The band gap is 2.3 eV for CsSn0.28Ge0.72Br3 and 0 eV for NpSn3.